Table 9. Bandgap of some solids
Material	$E_g$ (eV)
Sr2ZnCu2(SeO)2	2.16
BaCu3InS4	2.02
Cu3NbS3.4Se0.6	2.44
CuAlGeSe4	2.25